It takes about 7.0 eV to lift an electron across the gap of lanthanum trichloride (LaCl3). LaSO has a gap of approximately 2.56 eV. LaNi2 is a metal (E_g = 0 eV). Take the gap of La3Ir3O11 to be 0.06 eV.